Band-gap energy
- GdV₂BiO₈: 2.6 eV
- LaVO₃: 1.1 eV
- Ti0.9688V0.0312O2: 3.22 eV
- ZrV₂: 0 eV
- V₃Pd: 0 eV
- V₃Pt: 0 eV